Sr2Ni0.8Zn0.2TeO6 (Eg = 3.76 eV) is a wide-gap material. For SrSi6N8, the band gap is around 3.6 eV. The conduction band of Sr2F2Bi0.667S2 lies about 1.85 eV above its valence band. SrCsFe4As4 is metallic, so its band gap is 0 eV. SrEr2S4 possesses a band gap of about 3.54 eV. Ba0.5Sr0.5Nb2O6 is known to have a band gap of 3.4 eV. The valence and conduction bands of Sr(ZnN)2 are separated by 1.6 eV. Sr0.95La0.05TiO3 has a band gap of 3.02 eV. Sr0.93La0.07TiO3 (Eg = 3.15 eV) is a wide-gap material. For strontium magnesium molybdate (Sr2MgMoO6), Eg = 2.7 eV.